Band gap
- PuS: 0.24 eV
- Cs(SbS2)2: 2.05 eV
- Tb4GaSbS9: 2.44 eV
- MgYb2S4: 2.5 eV
- Rb2AgPS4: 2.6 eV
- PdPS: 1.4 eV